Reported measurements

La3MnGaSe7 (P63, 293 K) | lab-measured | unit cell a = 10.589 Å, c = 6.346 Å
Li6.25PS4.2O1.05Cl0.75 (F-43m, cubic argyrodite) | lab-measured | unit cell a = 9.851 Å
Ca2MnWO6 (P21/c, powder, 295 K) | lab-measured | unit cell b = 5.654 Å
C14H4F6N4 (P-1, 100 K) | lab-measured | unit cell a = 4.693 Å, b = 8.435 Å, c = 8.485 Å
Ta0.5Nb0.5C (Fm-3m) | lab-measured | unit cell a = 4.457 Å
FeTe (P4/nmm, powder, 295 K) | lab-measured | unit cell a = 3.827 Å, c = 6.293 Å
La0.8Sr0.2TiO3 (Pnma) | lab-measured | unit cell c = 5.586 Å
ErNi2B2C (I4/mmm, 295 K) | lab-measured | unit cell a = 3.502 Å, c = 10.558 Å